What is the band gap of YbCdSn? It has none, as it is a metal.

CsBa₂SnS₄Cl's band gap is around 2.6 eV.

The band gap is 1.86 eV in TlGaSn₂Se₆, against 1.73 eV in tin selenohypodiphosphate (Sn₂P₂Se₆).